Cu₂PHO₅'s band gap is 3.2 eV.

The band gap of Ca₅Bi₂(NH)₂ (0.94 eV) is narrower than that of K₃GeS₃(OH)(H₂O) (3.7 eV).

C₁₆H₂₂Br₆F₂N₂Sn possesses a band gap of approximately 2.58 eV.